BiI₃
Band gap: 1.7 eV

CuBi(PSe₃)₂
Band gap: 1.2 eV

BiCu
Band gap: 0 eV

NaBi(WO₄)₂
Band gap: 3.47 eV